$E_g$(CsCdInTe3) = 1.78 eV.

Take the band gap of In1.6Ga0.4HgSe4 to be 1.69 eV.

The band gap in CuInS2 amounts to 1.53 eV.

Another example is CuIn5S8, with a band gap of 1.3 eV.